The band gap in GST (Ge2Sb2Te5) amounts to around 0.5 eV. The accepted value for the band gap of Cu1.10Ga1.09Ge0.91S4 is around 2.49 eV. Take the band gap of Cu2GeS0.6Se2.4 to be 1.07 eV. For GeS0.63Se0.37, E_g = 1.42 eV. Li2HgGeSe4 is a semiconductor. Its band gap is 2.27 eV. EuCdGeSe4 is a semiconductor with a band gap of approximately 2.25 eV.